Laboratory data

BaTiO3 (Amm2): Ca fraction x in Ba1-xCaxTiO3 at which the tetragonal-to-orthorhombic transition temperature falls to 0 K, from a fit to measured transition temperatures; with more Ca the orthorhombic (Amm2) phase no longer forms and the crystal stays tetragonal by measurement -> value 0.233 fraction of Ba sites